Reported measurements

## AgMo2P3O13 (P21/c)
Measured results
unit cell: 13.1 Å³ per atom

## Yb2Cu2O5 (Pna21)
Measured results
unit cell: a = 10.73 Å, b = 3.44 Å, c = 12.35 Å, 12.6 Å³ per atom

## Pd5TlAs (P4/mmm, powder)
Measured results
unit cell: a = 4 Å, c = 7.04 Å

## DySn1.1Ge0.9 (Cmcm, 295 K)
Measured results
unit cell: a = 4.25 Å, b = 16.23 Å, c = 4.05 Å

## LiAlSe2 (Pna21, powder)
Measured results
unit cell: c = 6.52 Å

## TaBi4ClO8 (Pna21)
Measured results
unit cell: a = 28.7 Å, b = 5.5 Å, c = 5.46 Å, 15.4 Å³ per atom

## PrOs4Sb12 (Im-3)
Measured results
unit cell: a = 9.3 Å

## ZrSiO4 (I41/amd)
Measured results
unit cell: a = 6.6 Å, c = 5.88 Å, 10.7 Å³ per atom